Band gap
- SrSi2O2N2: 5.88 eV
- CH6BF4N3: 6.42 eV
- LaN5Si3: 4.5 eV
- NpN: 0 eV
- ZrN: 0 eV
- C24H56BiI9N4: 1.58 eV